InCuSnS4
Band gap: 1.52 eV

Mg2SnS4
Band gap: 2.05 eV

Na3PS4
Band gap: 4.05 eV

CsLaGeS4
Band gap: 3.6 eV

Tl2Au4S3
Band gap: 1.63 eV

Cu2HgGeS4
Band gap: 1.6 eV

PtS2
Band gap: 0.95 eV

KCeSiS4
Band gap: 2.68 eV

Pb9Sb22S42
Band gap: 1.48 eV

Cu3HoS3
Band gap: 1.65 eV